| compound | unit cell, experimental |
|---|---|
| Nb3CrSe6 (P6322, powder) | a = 5.98 Å, c = 12.57 Å |
| Y3CoGaS7 (P63, powder) | a = 9.55 Å |
| C10H5ClNO (P-1, 300 K) | 10.5 Å³ per atom |
| Pd3.012Au0.068Sn0.920 (Pm-3m) | a = 3.98 Å |
| PrTa3O9 (P21/m) | 12.9 Å³ per atom |
| C3H5N2OBr (P21/c, 173 K) | a = 4.42 Å, b = 11.04 Å |
| Ti3.25Zr1.75Sn3 (P63/mcm) | a = 8.24 Å, c = 5.59 Å |
| Nb2Tl4S11 (P-1) | 25.4 Å³ per atom |